| Compound | Band gap (eV) |
|---|---|
| AlMo3 | 0 |
| AgMo6S8 | 0 |